| Material | Band gap (eV) |
|---|---|
| Cu2ZnGeSe4 | 1.63 |
| Zn0.07Ga0.93N0.93O0.07 | 2.89 |
| PrZnAsO | 1.9 |
| ZnCd4Te5 | 1.64 |
| ZnEuGeS4 | 2.26 |
| Zn0.83Cd0.17Se | 2.49 |